TlBiP₂Se₆
Band gap: 1.23 eV

Tl₂S₅
Band gap: 1.5 eV

Tl₃PS₄
Band gap: 2.2 eV

Tl₂TeI₆
Band gap: 1.47 eV

Tl₂Hg₃Te₄
Band gap: 0.9 eV

Tl₂Sn(AsSe₃)₂
Band gap: 1.08 eV

Tl₃VS₄
Band gap: 1.8 eV

TlGaSn₂Se₆
Band gap: 1.86 eV

AgTlS₂
Band gap: 1.1 eV

TlMg
Band gap: 0 eV